Al2Se3 has a 3.1 eV band gap. YbAl2 is metallic, so its band gap is 0 eV. The conduction band of Al2SiO5 lies 9.4 eV above its valence band. The valence and conduction bands of LiAlSe2 are separated by 3.6 eV. Another example is Sr3Al2O6, with a band gap of 6.3 eV. The band gap of Al0.28In1.72Se3 is 2.0 eV. ZrAl2 is metallic, so its band gap is 0 eV. For ZnAl2Se4, Eg = 3.5 eV. The accepted value for the band gap of Gd3Ga3Al2O12 is 5.96 eV. For Th3Al2, the band gap is zero.